Laboratory data

## Sc0.05Ga0.95N (P63mc)
Lab-measured results
unit cell: c = 5.19 Å

## GdP (Fm-3m)
Lab-measured results
unit cell: a = 5.71 Å

## Li4NiTeO6 (C2/m, 295 K)
Lab-measured results
unit cell: a = 5.16 Å, b = 8.89 Å, c = 5.14 Å

## Pu (P21/m)
Lab-measured results
unit cell: 20.0 Å³ per atom

## LiSn4Rh (I4/mcm)
Lab-measured results
unit cell: a = 6.59 Å, c = 11.36 Å, 20.5 Å³ per atom

## FeB4 (Pnnm)
Lab-measured results
unit cell: a = 4.58 Å, b = 5.3 Å, c = 3 Å, 7.3 Å³ per atom

## CoCr2O4 (Fd-3m, powder, cubic spinel, 300 K)
Lab-measured results
unit cell: a = 8.33 Å

## AlICl6 (P21)
Lab-measured results
unit cell: 28.8 Å³ per atom

## AgAsH8C2N2F6 (Pnma, 293 K)
Lab-measured results
unit cell: a = 10.1 Å, b = 10.48 Å, c = 8.22 Å, 10.9 Å³ per atom

## Y2MoO6 (C2/c)
Lab-measured results
unit cell: 12.7 Å³ per atom

## Cu0.6Zn0.4Fe2O4 (Fd-3m, powder, cubic spinel)
Lab-measured results
unit cell: a = 8.44 Å

## In2HgSe4 (I-4)
Lab-measured results
unit cell: a = 5.76 Å, c = 11.8 Å

## ZrGaCu (P63/mmc)
Lab-measured results
unit cell: a = 4.2 Å, c = 6.49 Å

## TlPO3 (P21/c, 296 K)
Lab-measured results
unit cell: b = 4.24 Å

## CsMnCuF6 (Fd-3m)
Lab-measured results
unit cell: a = 10.35 Å

## CoO (Fm-3m)
Lab-measured results
unit cell: a = 4.26 Å, 9.7 Å³ per atom

## Mn3Pt (Pm-3m, powder, 293 K)
Lab-measured results
unit cell: a = 3.83 Å

## ErNi4As2 (P42/mnm)
Lab-measured results
unit cell: a = 7.22 Å, c = 3.76 Å, 14.0 Å³ per atom

## SmCo9Si4 (I4/mcm, polycrystal, 295 K)
Lab-measured results
unit cell: a = 7.78 Å, c = 11.5 Å

## Fe2AgS3 (P21/c)
Lab-measured results
unit cell: 20.6 Å³ per atom

## Ba1.9Eu0.1Si5N8 (Pmn21)
Lab-measured results
unit cell: a = 5.78 Å, b = 6.96 Å, c = 9.39 Å

## NiH2SO5 (C2/c, 113 K)
Lab-measured results
unit cell: 9.5 Å³ per atom

## TaGe2 (P6222)
Lab-measured results
unit cell: a = 4.96 Å, c = 7.65 Å, 18.1 Å³ per atom

## In0.95Ni0.05TaO3.975 (P2/c)
Lab-measured results
unit cell: b = 5.78 Å